Ba2ThCu2S5 is a semiconductor whose gap is approximately 1.86 eV.

ThNi2B2C is a metal ($E_g$ = 0 eV).

AgTh2 has no gap: it is a metal.

What is the gap of PtTh? It has none, as it is a metal.

Ir3Th is metallic, so its gap is 0 eV.

Ga2Se0.6Te2.4 is characterized by a gap of around 1.2 eV.